Reported measurements

- CoSi2 (Fm-3m, for the 2p3/2 line, counted from the Fermi level, by synchrotron photoemission, on a film, for Si): core-level binding energy (measured) 99.4 eV